With a band gap of 4.35 eV, LaNbO₄ is a wide-gap material. KLaGeS₄ is characterized by a band gap of about 3.4 eV. LaSO has a wider band gap (2.56 eV) than LaWN₃ (1.2 eV). LaC₂ has no band gap: it is a metal. LaVO₄ is known to have a band gap of around 3.5 eV.